The conduction band of PbClF lies around 5.2 eV above its valence band.

It takes approximately 4.08 eV to lift an electron across the band gap of BaSrInO3F.

The accepted value for the band gap of K2Pb3C3O9F2 is about 4.32 eV.

What is the band gap of CsEuBr3? It is 2.9 eV.

LiEuAsS3 is a semiconductor. Its band gap is about 2.0 eV.

EuFBiS2 has no band gap: it is a metal.